For Li2Ti6O13, the bandgap is about 3.52 eV. LiNiPO4 is an insulator whose bandgap is 5.1 eV. LiBaF3 is an insulator. Its bandgap is 9.8 eV. Li2W2O7's bandgap is about 4.03 eV. It takes around 4.1 eV to lift an electron across the bandgap of LiNb0.75Ta0.25O3. The conduction band of LiBiO3 lies around 1.63 eV above its valence band. The bandgap of LiC12 is 0 eV, as it is metallic. Take the bandgap of Rb2LiVO4 to be around 3.8 eV. Li2Nd2Ti3O10 exhibits a bandgap of 3.65 eV. Consider Li0.5Zn0.5Ge1.5Ga0.5N3, which has a bandgap of around 3.27 eV.